compound, source, value [1]
"C10H8 (P21/c): Mode Grüneisen parameter -dlnν/dlnV of the intermolecular Raman mode at 43 cm-1 (ambient), from its shift under pressure; positive = stiffens on compression", measured, 5.1
"KF (Fm-3m): Half the fractional Stokes shift of the F centre in KF (a neutral F vacancy holding one electron), (1 - E_emission/E_absorption)/2; positive means that emission lies below absorption", measured, 0.211